Bandgap
- hafnium: 0 eV
- BaHfN2: 2.17 eV
- hafnium monoboride (HfB): 0 eV
- HfV2Ga4: 0 eV